The gap of HoNi0.92Sb (0.15 eV) is narrower than that of Mg2NiH4 (1.68 eV).

It takes 0.33 eV to lift an electron across the gap of Ca2NiOsO6.

YbNi4P2 is a metallic conductor, and has no gap.

UNiGa is a metal (E_g = 0 eV).

For NiMnSb, the gap is zero.